Band gap
- La3Ge2S8I: 3.1 eV
- GaS0.37Se0.63: 2.24 eV
- RuS2: 1.3 eV
- YbS: 1.0 eV
- CuY3GeS7: 2.12 eV
- HfS2: 1.96 eV